{"formula": "VO2 (P42/mnm, film): Insulator-to-metal (monoclinic to rutile) transition temperature on heating with 8.7% of the V replaced by Cr, raised from 58.6 deg C in the undoped film (63.2 against 55.3 deg C on cooling)", "source": "experimental", "value [deg C]": 68.5}